Table 7. Gap of some solids
Material	$E_g$ (eV)
Fe	0
TlFeTe2	0.42
NaIn0.9Fe0.1O2	2.8
GdFeO3	2.21
BaFe1.79Se3	0.3
Fe2TiO4	2.12
YbFe2Al10	0
KCa2Fe4As4F2	0
Sc3FeC4	0
FeSn	0